Band gap
- C₂₆H₁₆: 1.4 eV
- C₆H₆: 8.0 eV
- Ta₂C: 0 eV
- ScNi₂B₂C: 0 eV
- Ti₃SiC₂: 0 eV
- NbC0.5: 0 eV
- K₂PdC₂: 2.55 eV
- C₈Cs: 0 eV
- KC₆: 0 eV
- Pu₂C₃: 0 eV